Laboratory data

[experimental] H4C3NOF3 (P21/c, 141 K): unit cell = 10.55 Å³ per atom
[experimental] CaMgSn (Pnma): unit cell = a = 7.86 Å, b = 4.66 Å, c = 8.74 Å
[experimental] ZrNI (R-3m): unit cell = a = 3.718 Å, c = 31.381 Å
[experimental] Eu2Ni17 (P63/mmc): unit cell = a = 8.35 Å, c = 8.06 Å, 12.81 Å³ per atom
[experimental] Ba3YRu2O9 (P63/mmc, 6-layer polytype, powder, 2 K): unit cell = c = 14.482 Å
[experimental] YbRh6P4 (P3): unit cell = a = 6.971 Å, c = 3.673 Å
[experimental] SmMnO3 (Pnma): unit cell = a = 5.865 Å, b = 7.48 Å, c = 5.369 Å, 11.78 Å³ per atom
[experimental] H9PdC6N5 (P-1, 150 K): unit cell = 10.02 Å³ per atom
[experimental] Zn0.25Mn2.75O4 (I41/amd, 300 K): unit cell = a = 5.751 Å, c = 9.422 Å
[experimental] Sr4CoRe2O12 (R-3m, powder, 295 K): unit cell = a = 5.545 Å
[experimental] Ba3AlAs3 (Cmce, 200 K): unit cell = a = 19.854 Å, b = 6.864 Å, c = 13.285 Å, 32.33 Å³ per atom
[experimental] BaYMn2O6 (P2): unit cell = 11.58 Å³ per atom